Zr2SeC is a metallic conductor, and has no band gap.

Take the band gap of Ba2Cr4GeSe10 to be around 0.64 eV.

How wide is the band gap in rhodium diselenide? It's 0.6 eV.

With a band gap of 2.0 eV, Eu3Ag2Ge2Se8 is a semiconductor.